Table 6. Energy gap of some solids
Material	E_g (eV)
BaBi₄Ti₄O₁₅	3.3
Ti₂Nb	0
BaTiS₃	0.3
Zr0.8Ti0.2S3	1.65